| Compound | $E_g$ (eV) |
|---|---|
| Bi₂Zr₂O₇ | 2.27 |
| KTiAsO₅ | 3.29 |
| Na0.5Bi2.5Nb2O9 | 3.46 |
| YbVO₄ | 3.79 |